Experimental results

formula	isomer shift (lab-measured) [mm/s]
FeS2 (Pnnm, against α-iron, at 298 K, by Mössbauer spectroscopy, on powders, for Fe)	0.28